NaFe(WO4)2's band gap is approximately 2.3 eV. Tungsten is a metal, with no band gap. The band gap of RhW is 0 eV, as it is metallic. What is the band gap of W3P? It has none, as it is a metal. RuW is a metal, with no band gap. K3WO3F3 exhibits a band gap of around 4.3 eV. Going from Pr3WO6Cl3 to Li4WO5, the band gap rises from 3.34 eV to 4.0 eV. Consider Sr2CaWO6, which has a band gap of 3.6 eV. Another example is Mo0.91W0.09Te2, with a band gap of approximately 0.98 eV.